| Compound | Band gap (eV) |
|---|---|
| yttrium iridate | 0.4 |
| yttrium nickel manganite | 1.68 |
| YCo₃B₂ | 0 |
| yttrium phosphate (YPO₄) | 8.1 |